Going from CsGaSnS₄ to CoC₂(SN)₂, the forbidden gap rises from 3.02 eV to 3.2 eV.

Ni₃Bi₂S₂ has no forbidden gap: it is a metal.

Na0.75Cu0.25In5S8 (E_g = 1.85 eV) is a semiconductor.